Reported measurements

| compound | unit cell, experimental |
|---|---|
| EuCu2Sn2 (C2/m, powder) | a = 11.1 Å, b = 4.307 Å, c = 4.824 Å |
| Hf0.2Mo0.2Nb0.2Ta0.2Zr0.2B2 (P6/mmm, hexagonal AlB2 type, 300 K) | a = 3.104 Å, c = 3.382 Å |
| C6H3O4N2Cl (P21/c, 150 K) | 12.34 Å³ per atom |
| Nd2Tl (P63/mmc) | a = 5.52 Å, c = 6.816 Å, 29.98 Å³ per atom |
| PuGa2 (P6/mmm) | a = 4.248 Å, c = 4.12 Å |
| C12H8N (Cm, 120 K) | 9.63 Å³ per atom |
| RbPSe3 (P3121, 100 K) | a = 7.298 Å, c = 19.002 Å, 29.22 Å³ per atom |
| LaFeO3 (Pnma, powder, 295 K) | b = 7.867 Å |
| V3Se4 (C2/m) | 18.24 Å³ per atom |
| H16PdC4S4N8Cl2 (C2/c) | 11.94 Å³ per atom |
| CsK2BiCl6 (C2/c) | 31.78 Å³ per atom |
| CrHO2 (R3m, 300 K) | a = 2.979 Å, c = 13.37 Å, 8.56 Å³ per atom |
| Na2NiFeF7 (Imma) | c = 7.453 Å |
| RbH2SNO3 (Pbca, 298 K) | a = 7.427 Å, b = 7.781 Å, c = 14.523 Å, 13.11 Å³ per atom |
| HgCr2S4 (Fd-3m, normal cubic spinel, 300 K) | a = 10.256 Å |
| NiSb2 (Pnnm) | a = 5.184 Å, b = 6.318 Å, c = 3.481 Å, 19.00 Å³ per atom |
| Yb2CdSe4 (Fd-3m) | a = 11.528 Å |
| K2Fe(C2O4)2 (P2/c, powder, monoclinic, 300 K) | a = 8.601 Å, b = 6.92 Å, c = 14.729 Å |
| K2SrVB5O12 (P21, 296 K) | 12.98 Å³ per atom |
| BiTe0.43S0.56Se0.01 (P-3m1) | a = 4.248 Å, c = 23.075 Å |
| ZnC2O7N4H9Cl (P21/m, 291 K) | 11.11 Å³ per atom |
| Pr2Mn3Cu9P7 (P-6, 173 K) | a = 9.647 Å, c = 3.851 Å |
| CeFe4Sb12 (Im-3) | a = 9.135 Å |
| Ag3O (P-31m) | a = 5.318 Å, c = 4.951 Å, 15.16 Å³ per atom |
| H7C6NO3 (P21/m, 200 K) | 9.54 Å³ per atom |
| BaSn (Cmcm) | a = 5.31 Å, b = 12.485 Å, c = 4.65 Å, 38.53 Å³ per atom |
| Mo0.809Zr0.034B2 (P6/mmm) | a = 3.044 Å, c = 3.161 Å |
| Sm(OH)3 (P63/m) | a = 6.368 Å, c = 3.683 Å |
| Hg3As2O8 (P21/c, 298 K) | 14.58 Å³ per atom |
| KMnGa2P3H4O14 (C2/c, 298 K) | 11.63 Å³ per atom |
| CaGeAu (Pnma) | a = 21.526 Å, b = 4.494 Å, c = 7.726 Å, 20.76 Å³ per atom |
| KCdAu3C6N6 (P312, 100 K) | a = 6.765 Å, c = 8.309 Å, 19.37 Å³ per atom |